The forbidden gap is 3.8 eV for Sr2CdTeO6, 1.35 eV for Cs2WO1.3Cl4.7, 2.72 eV for Pb3Nb2O8, 9.0 eV for beryllium aluminium oxide, 3.71 eV for Sr2NiTeO6 and 1.0 eV for Fe2Mo3O8.